Going from NaCu2O2 to Na2In2SiS6, the bandgap rises from 2.25 eV to 3.27 eV. How wide is the bandgap in Na3In2P3? It's 1.27 eV. Sodium indate is a wide-gap material. Its bandgap is about 3.9 eV. E_g(sodium antimonide) = 1.1 eV. Sodium antimonate possesses a bandgap of 3.6 eV.